The accepted value for the energy gap of SrCu2O2 is 3.3 eV.

The accepted value for the energy gap of holmium sesquioxide is around 5.3 eV.

Another example is europium(II) orthosilicate, with an energy gap of about 2.5 eV.

MgBi2O6 has an energy gap of about 1.8 eV.

RbSc(SeO3)2 is a wide-gap material with an energy gap of 4.9 eV.

For barium calcium tungsten oxide (Ba2CaWO6), the energy gap is about 3.6 eV.

Cd12Ge17B8O58 is a wide-gap material with an energy gap of 4.27 eV.

It takes approximately 7.2 eV to lift an electron across the energy gap of yttrium oxide fluoride.

E_g(cadmium metasilicate (CdSiO3)) = 5.1 eV.

Another example is NaCu2O2, with an energy gap of 2.25 eV.